Laboratory data

composition, source, hole mass [m_e]
"InTe (I4/mcm, along c)", lab-measured, 2
"WS2 (P63/mmc, monolayer, single layer, 110 K)", lab-measured, 0.4
"Ba1.6Eu0.4ZnSb2 (Ibam, 300 K)", lab-measured, 1.19
"IrSb3 (Im-3, polycrystal)", lab-measured, 0.17
SrSi2 (P4132), lab-measured, 0.154
"TePb (Fm-3m, transverse)", lab-measured, 0.022
"CaAgSb (Pnma, polycrystal, 323 K)", lab-measured, 0.5
Cu3SbSe4 (I-42m), lab-measured, 0.73
"MoS2 (P63/mmc, monolayer)", lab-measured, 0.43
"CdAs2 (I4122, in the basal plane)", lab-measured, 0.346
GaTe (C2/m), lab-measured, 0.6
"WSe2 (P63/mmc, few layer, 2 layers, 2H (Bernal-stacked) bilayer)", lab-measured, 0.38
"GaP (F-43m, light holes, 1.6 K)", lab-measured, 0.16
"C (Fd-3m, diamond, heavy holes)", lab-measured, 0.667
"CuGaTe2 (I-42d, powder, 300 K)", lab-measured, 0.65
"SnSe (Pnma, orthorhombic Pnma layered, along a, 70 K)", lab-measured, 0.71